The valence and conduction bands of Lu0.5Pr0.5VO4 are separated by about 3.21 eV. The band gap in NaVO₃ amounts to 3.1 eV. The band gap of V₃Re is 0 eV, as it is metallic. ErV₂BiO₈ is characterized by a band gap of approximately 2.63 eV.